The band gap is 0 eV for SnTa3 and 1.41 eV for SnS0.34Se1.66.